Some typical values of the energy gap are 0.77 eV for AuIn5Te8, 0.9 eV for Ag3AuSe2, 0 eV for Ti3Au, 0 eV for NdAl4Ge2Au, 0 eV for YGeAu and 0.52 eV for CuAuSe4.